Another example is KBa2Ta3O10, with a gap of about 3.5 eV.

The accepted value for the gap of K2ZnTe2 is around 3.0 eV.

Potassium hexaiodoplatinate (K2PtI6) exhibits a gap of 1.36 eV.

Eg(KGaGeSe4) = 2.32 eV.

Take the gap of KPb2Br5 to be 4.12 eV.

It takes about 2.01 eV to lift an electron across the gap of Na0.35K0.65AsSe2.